Li4NiTeO6 (C2/m, 295 K) by measurement -> unit cell a = 5.158 Å, b = 8.887 Å, c = 5.14 Å
NiCo2O4 (Fd-3m, powder) by measurement -> unit cell a = 8.13 Å